- LaAlO3 (R-3c, rhombohedral perovskite, 0.03 K): static permittivity (measured) 24
- Ba0.4Sr0.6TiO3 (Pm-3m): static permittivity (measured) 880
- Ba2HoNbCe0.018O6.036 (Fm-3m): static permittivity (measured) 38
- NaV2O5 (Pmmn, along a): static permittivity (measured) 10
- Na0.5Bi0.5TiO3 (R3c, ceramic, rhombohedral perovskite, 10 K): static permittivity (measured) 150
- Li2O (Fm-3m, by infrared reflectivity, on a single crystal): static permittivity (measured) 8.1
- Ca4GdB3O10 (Cm, along b): static permittivity (measured) 13
- BeO (P63mc, a mean over directions, by the two-terminal method): static permittivity (measured) 7.2